Take the band gap of CsBa2GeS4Cl to be approximately 3.33 eV. BaZr0.9999Bi0.0001O3 exhibits a band gap of around 4.9 eV.